| Crystal | Eg (eV) |
|---|---|
| HfS0.51Se1.49 | 1.35 |
| HfRh | 0 |